Laboratory data

NaBi2AuO5 (P-4b2) by measurement -> unit cell a = 12.2 Å, c = 3.87 Å, 16.0 Å³ per atom
InGaS3 (P65, hexagonal, 100 K) by measurement -> unit cell a = 6.6 Å, c = 17.9 Å
PbCO3 (Pnma) by measurement -> unit cell a = 6.14 Å, b = 5.18 Å, c = 8.49 Å, 13.5 Å³ per atom
ZrS2O8 (Pnma) by measurement -> unit cell a = 8.61 Å, b = 5.45 Å, c = 10.89 Å, 11.6 Å³ per atom